The band gap is 0.66 eV in Fe2SiSe4, against 0.29 eV in Pb7Bi4Se13.

Another example is Cu2BaGeSe4, with a band gap of 1.88 eV.

The conduction band of Sn2SbS1.8Se0.2I3 lies about 1.6 eV above its valence band.